Values from experiment

[measured] DyCoSi (Pnma): unit cell = a = 6.866 Å, b = 4.158 Å, c = 7.086 Å, 16.86 Å³ per atom
[measured] Sc2Te3 (Fddd, 298 K): unit cell = a = 8.222 Å, b = 11.629 Å, c = 24.608 Å, 29.41 Å³ per atom
[measured] Na4ZrMo4O16 (I41/a): unit cell = a = 11.03 Å, c = 11.68 Å, 14.21 Å³ per atom
[measured] Rb2Hg2PdCl8 (C2/m): unit cell = 27.85 Å³ per atom
[measured] BaHo2O4 (Pnma, powder, orthorhombic Pnam, Pnam setting, 0.2 K): unit cell = a = 10.386 Å, b = 12.085 Å, c = 3.448 Å
[measured] Sc2Te3O9 (P21/c, 298 K): unit cell = 14.97 Å³ per atom
[measured] K7BaY2B15O30 (R32, 296 K): unit cell = a = 12.988 Å, c = 15.718 Å, 13.92 Å³ per atom
[measured] Zn0.95Eu0.05WO4 (P2/c, doped, monoclinic wolframite): unit cell = a = 4.683 Å, c = 4.949 Å
[measured] BiH10C4Br4NO (P-1, 210 K): unit cell = 14.42 Å³ per atom
[measured] CoBiC3O3 (I41/amd): unit cell = a = 14.731 Å, c = 10.574 Å, 17.93 Å³ per atom
[measured] W2C (Pbcn): unit cell = a = 4.719 Å, b = 6.017 Å, c = 5.181 Å
[measured] Nd2Zr2O7 (Fd-3m, powder, cubic pyrochlore, 300 K): unit cell = a = 10.683 Å
[measured] K2S2NO7 (P-1): unit cell = 14.10 Å³ per atom
[measured] Rb2UPd3Se6 (Fmmm, 100 K): unit cell = a = 10.053 Å, b = 14.843 Å, c = 17.413 Å, 27.06 Å³ per atom
[measured] C7H12O4 (C2, 173 K): unit cell = 8.67 Å³ per atom
[measured] BiAgOS (P4/nmm, powder, tetragonal ZrSiCuAs type): unit cell = a = 3.913 Å, c = 9.228 Å